Laboratory data

## CrP4 (C2/c, powder)
Experimental results
unit cell: a = 5.192 Å, b = 10.761 Å, c = 5.77 Å

## Hf0.5Ta0.5B (Pnma)
Experimental results
unit cell: a = 6.303 Å, b = 3.157 Å, c = 4.795 Å

## LiFeAs (P4/nmm, powder, tetragonal 111-type)
Experimental results
unit cell: a = 3.777 Å, c = 6.355 Å

## TeH2C6Br2N2 (P21/c, 173 K)
Experimental results
unit cell: 15.43 Å³ per atom

## Mn(BiSe2)2 (C2/m)
Experimental results
unit cell: a = 13.384 Å, b = 4.093 Å, c = 15.224 Å

## K2P2H2O7 (P-1)
Experimental results
unit cell: 14.23 Å³ per atom

## RbGe (P-43n, 296 K)
Experimental results
unit cell: a = 13.198 Å, 35.92 Å³ per atom

## Cs3Bi2Cl8.16I0.84 (P-3m1, 299 K)
Experimental results
unit cell: a = 7.759 Å, c = 9.518 Å